Ga0.995B0.005Se is characterized by a band gap of 1.96 eV.

CdLa2O2Se2 is characterized by a band gap of 3.3 eV.

HfS0.8Se1.2 has a 1.54 eV band gap.

HfS1.36Se0.64 exhibits a band gap of around 1.66 eV.